What is the band gap of Sc2O3? It is approximately 6.0 eV.

CsBa2Nb3O10 has a wider band gap (3.25 eV) than Bi4B2O9 (3.02 eV).

GaInO3's band gap is around 3.3 eV.

Bi2O2(OH)(NO3) possesses a band gap of 3.24 eV.

For RbBe2BO3F2, the band gap is 8.18 eV.

Li0.031Ni0.969O has a band gap of around 3.84 eV.

Take the band gap of HgSO4 to be 4.13 eV.

It takes 3.26 eV to lift an electron across the band gap of SbO2.

Mg3(VO4)2 ($E_g$ = 3.85 eV) is a wide-gap material.